| Crystal | E_g (eV) |
|---|---|
| Ar | 14.2 |
| Ca6As1.01Sb0.99N2 | 1.5 |